Some typical values of the band gap are 1.41 eV for Cu1.85Zn0.66Cd0.44SnS4.1 and 2.67 eV for CuAlSe2.